Measured properties

Experiment gives CeIr2Sn2 (P4/nmm, polycrystal) a unit cell of c = 10.044 Å.

Experiments find that KNb5O13 (Pbcm, 150 K) has a unit cell of a = 5.672 Å, b = 10.737 Å, c = 16.742 Å, 13.42 Å³ per atom.

Experiment gives Li2HgP4O12 (P21/c) a unit cell of 11.84 Å³ per atom.

Experiment gives ThSi2 (I41/amd) a unit cell of a = 4.126 Å, c = 14.346 Å, 20.35 Å³ per atom.

Experiment gives CuH10SO9 (P-1, 100 K) a unit cell of 8.54 Å³ per atom.

Experiment gives H7C3SO (P-1, 293 K) a unit cell of 9.92 Å³ per atom.

Experiment gives ZnFe3V8O16 (Fd-3m) a unit cell of a = 8.439 Å.

Experiment gives K3PH14O11 (P21, 100 K) a unit cell of 10.09 Å³ per atom.

Experiments find that LaCrO3 (Pnma, polycrystal, 295 K) has a unit cell of a = 5.476 Å, b = 7.765 Å, c = 5.517 Å.

Experiment gives NaAuSe2 (P21/c, 296 K) a unit cell of a = 6.991 Å, c = 6.724 Å.

Experiments find that Pb2SO5 (C2/m) has a unit cell of a = 13.769 Å, b = 5.698 Å, c = 7.079 Å.

Experiments find that HfN (Fm-3m) has a unit cell of a = 4.52 Å.

Experiment gives GeTe (R3m, rhombohedral) a unit cell of a = 4.156 Å, c = 10.663 Å.

Experiment gives Tl2Cd2S3O12 (P212121, 85 K) a unit cell of a = 10.327 Å, b = 10.345 Å, c = 10.406 Å, 14.63 Å³ per atom.

Experiments find that Ba2NiWO6 (Fm-3m, powder) has a unit cell of a = 8.06 Å.

Experiment gives Cu0.01Bi2Se3 (R-3m) a unit cell of a = 4.14 Å, c = 28.634 Å.

Experiments find that H12C4BrN5 (P21/c, 298 K) has a unit cell of 9.77 Å³ per atom.

Experiments find that Sr7GeN6 (Pbcn, 293 K) has a unit cell of a = 11.526 Å, b = 6.587 Å, c = 13.836 Å, 18.76 Å³ per atom.

Experiment gives Ca2SiO4 (P21/c) a unit cell of 12.36 Å³ per atom.

Experiment gives Ti3B4 (Immm, powder) a unit cell of a = 3.259 Å, b = 13.73 Å, c = 3.032 Å.

Experiment gives HoCuSi (P63/mmc) a unit cell of a = 4.137 Å, c = 7.355 Å, 18.17 Å³ per atom.

Experiments find that FeHO2 (Cmcm) has a unit cell of a = 3.06 Å, b = 12.51 Å, c = 3.87 Å, 9.26 Å³ per atom.

Experiments find that C2H4O2N5 (P21/c, 296 K) has a unit cell of 10.07 Å³ per atom.

Experiment gives Sb2Au (Fm-3m) a unit cell of a = 6.656 Å, 24.57 Å³ per atom.

Experiments find that RbMnF3 (Pm-3m) has a unit cell of a = 4.24 Å.

Experiment gives SmAlO3 (Pnma) a unit cell of a = 5.29 Å, b = 7.474 Å, c = 5.291 Å, 10.46 Å³ per atom.

Experiments find that GeSe (Pnma, orthorhombic alpha-GeSe, Pnma setting, 250.7 K) has a unit cell of a = 10.833 Å, b = 3.836 Å, c = 4.395 Å.

Experiment gives CaCdGe (P-62m, powder, hexagonal P-62m) a unit cell of a = 7.306 Å, c = 4.479 Å.

Experiments find that ZnFe2O4 (Fd-3m) has a unit cell of a = 8.441 Å, 10.74 Å³ per atom.

Experiment gives Fe0.51Co0.49 (Im-3m) a unit cell of a = 2.853 Å.

Experiment gives Tl2Cu2SnS4 (Ibam, 175 K) a unit cell of a = 5.379 Å, b = 11.268 Å, c = 13.413 Å, 22.58 Å³ per atom.

Experiment gives BiClO (P4/nmm) a unit cell of a = 3.89 Å, c = 7.37 Å, 18.59 Å³ per atom.